AlOs is a metal (Eg = 0 eV). For IrOsY, the bandgap is zero. OsW has no bandgap: it is a metal. How wide is the bandgap in OsSbS? It's 1.2 eV. CsOs2O6 is metallic, so its bandgap is 0 eV. Mo3Os has no bandgap: it is a metal. The valence and conduction bands of OsAsS are separated by approximately 1.3 eV. What is the bandgap of OsAs2? It is 0.9 eV. Osmium is a metal, with no bandgap. BaOs4Sb12 has a bandgap of 0 eV. It is a metal.